Table 9. Band-gap energy of some solids
Material	$E_g$ (eV)
Ti0.75Zr0.25	0
W2Zr	0
BaZrO3	5.3
NiZr2	0
Zr2Co	0
ZrIrSb	1.9